Values from experiment

[lab-measured] TaSe1.2Te0.8 (P-3m1, McMillan): electron–phonon coupling constant = 0.51
[lab-measured] Nb0.9Zr0.1 (Im-3m, McMillan): electron–phonon coupling constant = 0.97
[lab-measured] NbTaTiVZr (Im-3m, McMillan): electron–phonon coupling constant = 0.75
[lab-measured] HfPd2In (Fm-3m, polycrystal, McMillan): electron–phonon coupling constant = 0.58
[lab-measured] YB2C2 (P4/mbm, polycrystal, McMillan): electron–phonon coupling constant = 0.4
[lab-measured] La(GePd)2 (I4/mmm, polycrystal, McMillan): electron–phonon coupling constant = 0.39
[lab-measured] LaPtGe (I41md, tetragonal LaPtSi-type, ordered ternary variant of alpha-ThSi2, McMillan): electron–phonon coupling constant = 0.67
[lab-measured] NbRh2B2 (P31, polycrystal, McMillan): electron–phonon coupling constant = 0.69
[lab-measured] La3In (Pm-3m, McMillan): electron–phonon coupling constant = 1.1
[lab-measured] CaBi2 (Cmcm, orthorhombic ZrSi2 type, McMillan): electron–phonon coupling constant = 0.59
[lab-measured] ZrPd2Sn (I4/mmm, McMillan): electron–phonon coupling constant = 0.49
[lab-measured] C2CoTh (Amm2, by McMillan's formula from the critical temperature): electron–phonon coupling constant = 0.49